Another example is calcia, with a band gap of approximately 7.0 eV.

For CaIr2, the band gap is zero.

Another example is Ca2CdAs2, with a band gap of 1.0 eV.

$E_g$(Ca2Sb2O2S3) = 2.36 eV.

Ca3Cu2O4Cl2 has a 1.4 eV band gap.

Take the band gap of Ca0.98Mg0.02TiO3 to be approximately 3.44 eV.

Ca6As1.01Sb0.99N2 is a semiconductor with a band gap of 1.5 eV.

C12A7 (Ca12Al14O33) is an insulator whose band gap is about 7.0 eV.

$E_g$(ScCuCa0.05O2) = 3.93 eV.

$E_g$(La2CaB10O19) = 8.3 eV.